Values from experiment

formula, source, unit cell
ZrI2 (P21/m), lab-measured, "a = 6.82 Å, b = 3.74 Å, c = 14.94 Å"
Ti4CrBi2 (I4/mcm), lab-measured, c = 5.07 Å
"Y2Mo3O12 (Pba2, 293 K)", lab-measured, "a = 10.3 Å, b = 10.32 Å, c = 10.57 Å, 16.5 Å³ per atom"
"CrCu13Ge3S16 (P-43n, 293 K)", lab-measured, "a = 10.55 Å, 17.8 Å³ per atom"
"KBiP2S6 (P21, 293 K)", lab-measured, 24.3 Å³ per atom
"CuH10C4IN2 (C2/m, 150 K)", lab-measured, 10.1 Å³ per atom
YPbAu (F-43m), lab-measured, a = 6.73 Å
NiSnCu2 (Fm-3m), lab-measured, a = 5.97 Å